PtSc
Band gap: 0 eV

Sr₂ScO₃F
Band gap: 5.38 eV